Reported measurements

| compound | value [meV], measured |
|---|---|
| Bi (R-3m, film): Band gap (positive = gap, negative = band overlap) fitted to Hall carrier density versus temperature, for a Bi/Sb superlattice of 15 A Bi / 3 A Sb with (0001) interfaces; the same fit, of limited absolute accuracy, gives -25 meV for a pure Bi film | -15 |